Li₂In₂GeSe₆ is a semiconductor. Its band gap is around 2.3 eV.

LiCdP is characterized by a band gap of 1.3 eV.

Li₃Sb (hexagonal) has a band gap of 1.0 eV.

The band gap of Li₂Pd₃B is 0 eV, as it is metallic.

LiNb0.11Ta0.89O3 is a wide-gap material. Its band gap is about 4.01 eV.

How wide is the band gap in Li₄WO₅? It's 4.0 eV.

Consider Li₂O, which has a band gap of 8.0 eV.

For Cs₂LiYCl₆, $E_g$ = 7.5 eV.

LiF has a 13.7 eV band gap.

Li0.062Ni0.938O is a wide-gap material with a band gap of about 3.89 eV.